Take the bandgap of RbTaN2 to be 2.5 eV.

TaV2 is a metallic conductor, and has no bandgap.

The bandgap of LiNb0.55Ta0.45O3 is 3.97 eV.

The bandgap in yttrium tantalate amounts to 5.1 eV.